| Crystal | $E_g$ (eV) |
|---|---|
| In0.99Ga0.01As | 0.41 |
| InAs | 0.36 |
| GeAs2 | 1.06 |
| Nb2AsC | 0 |